| compound | elastic constant C11 [GPa], experimental |
|---|---|
| Ta0.096W0.904 (Im-3m, 298 K) | 498 |
| GeS (Pnma) | 69 |
| Ba2YCu3O7 (Pmmm) | 231 |
| Li (Im-3m, 300 K) | 13 |
| Ne (Fm-3m, 24.3 K) | 1.2 |
| Re (P63/mmc) | 616 |